Table 2. Forbidden gap of some solids
Material	Eg (eV)
BiOBr0.125I0.875	1.75
Rb3Bi2Br9	2.62
AgBr0.75I0.25	2.45
CsPb2Cl0.93Br4.07	3.88
tin(II) bromide (SnBr2)	3.4
Re6S8Br2	1.7
bismuth telluride bromide (BiTeBr)	0.62
cuprous aluminum tetrabromide	4.39
CsSn0.28Ge0.72Br3	2.3
Pb2BO3Br	3.33